Rb2Cd(SeO3)2 is known to have an energy gap of 4.75 eV.

For Li2O, $E_g$ = 8.0 eV.

ZnFe4CoO8 has an energy gap of approximately 1.31 eV.

Ti0.99Sn0.01O2 is a wide-gap material whose energy gap is about 3.32 eV.

SrBi2O6 is a semiconductor with an energy gap of about 1.93 eV.

Ba2Cd(BO2)6 is characterized by an energy gap of about 4.59 eV.